How wide is the band gap in C18H14N2O2S2? It's approximately 2.46 eV. Ag2CO3 is a semiconductor with a band gap of 2.5 eV. Sr2MgSi2O7 exhibits a band gap of 7.0 eV. Another example is Ba2PbO4, with a band gap of 1.7 eV. The conduction band of HoVO4 lies 3.79 eV above its valence band. Sr3V2O8 is characterized by a band gap of 3.75 eV.